Ca2ZnN2 possesses a bandgap of 1.6 eV.

Consider MnZnTe2, which has a bandgap of about 2.0 eV.

Consider ZnIn2Se4, which has a bandgap of 1.82 eV.

Zn2NCl has a 3.21 eV bandgap.

Eg(Cu2ZnSn0.5Ge0.5S4) = 1.94 eV.

For ZnSe, the bandgap is approximately 2.7 eV.